Measured properties

## CsP(HO2)2 (P21/m)
Lab-measured results
elastic constant C55: 5.2 GPa

## SiO2 (C2/c)
Lab-measured results
elastic constant C55: 73 GPa